Values from experiment

Task: give the experimental result for MgH18SO13 (P21/c, powder, 240 K).
Answer: bulk modulus 19.5 GPa

Q: What bulk modulus has been measured for ZnSiO3 (R-3, powder)?
A: 216 GPa.

Task: give the experimental result for CaMg2Bi2 (P-3m1).
Answer: bulk modulus 36 GPa

Q: What bulk modulus has been measured for CsMnF4 (P4/n, powder, 295 K)?
A: 25 GPa.

Q: What bulk modulus has been measured for RbEuFe4As4 (P4/mmm, powder, tetragonal 1144 type, 300 K)?
A: 50.7 GPa.

Q: What bulk modulus has been measured for NaAlSi3O8 (P-1)?
A: 60 GPa.

Task: give the experimental result for SnSe (Pnma, powder, alpha-SnSe, GeS type, orthorhombic Pnma).
Answer: bulk modulus 31.1 GPa

Q: What bulk modulus has been measured for KNaNb2O6 (Amm2)?
A: 127.7 GPa.

Q: What bulk modulus has been measured for Tl2O3 (Ia-3, powder)?
A: 147 GPa.

Task: give the experimental result for MgO (Fm-3m, powder, NaCl-type cubic, 300 K).
Answer: bulk modulus 160 GPa

Task: give the experimental result for Zn(CN)2 (Pn-3m, powder, cubic, head-to-tail disordered cyanide, 250 K).
Answer: bulk modulus 35.6 GPa

Q: What bulk modulus has been measured for Eu2O3 (Ia-3, powder, cubic C-type)?
A: 142 GPa.

Q: What bulk modulus has been measured for KI (Fm-3m, 4.2 K)?
A: 12.7 GPa.

Q: What bulk modulus has been measured for RbN3 (I4/mcm, 295 K)?
A: 18.4 GPa.

Q: What bulk modulus has been measured for Ti2AlC0.5N0.5 (P63/mmc, 300 K)?
A: 152 GPa.

Q: What bulk modulus has been measured for SrYbSi4N7 (P63mc, powder, hexagonal nitridosilicate)?
A: 176 GPa.

Task: give the experimental result for TiZrInC (P63/mmc, 211 MAX phase solid solution, hexagonal, 300 K).
Answer: bulk modulus 131 GPa

Task: give the experimental result for Cd0.89Be0.11Te (F-43m, zincblende).
Answer: bulk modulus 41.67 GPa

Q: What bulk modulus has been measured for CeVO4 (I41/amd, powder, zircon, 300 K)?
A: 125 GPa.

Q: What bulk modulus has been measured for Pt0.343Rh0.657 (Fm-3m, 295 K)?
A: 259 GPa.

Q: What bulk modulus has been measured for URu2Si2 (I4/mmm, powder, 6 K)?
A: 190 GPa.

Q: What bulk modulus has been measured for LaGaO3 (Pnma)?
A: 165 GPa.

Q: What bulk modulus has been measured for MgB2 (P6/mmm, ceramic)?
A: 143.9 GPa.

Q: What bulk modulus has been measured for U2Fe3Ge (P63/mmc)?
A: 100 GPa.

Q: What bulk modulus has been measured for Nb3Sn0.90 (Pm-3n, A15 cubic, 300 K)?
A: 148 GPa.

Task: give the experimental result for CaMgSi2O6 (C2/c).
Answer: bulk modulus 117.2 GPa

Q: What bulk modulus has been measured for FeSe (P4/nmm, tetragonal)?
A: 30 GPa.

Task: give the experimental result for GaFeO3 (R3c, powder).
Answer: bulk modulus 223 GPa

Task: give the experimental result for Mg3Sb1.99Te0.01 (P-3m1).
Answer: bulk modulus 45.9 GPa

Task: give the experimental result for NaCdZn2F7 (Fd-3m).
Answer: bulk modulus 83 GPa

Q: What bulk modulus has been measured for HfO2 (Pbca, at room temperature, by x-ray diffraction under pressure)?
A: 220 GPa.

Q: What bulk modulus has been measured for Ca2SnO4 (Pbam, powder, orthorhombic Pb2PtO4-type, 300 K)?
A: 125 GPa.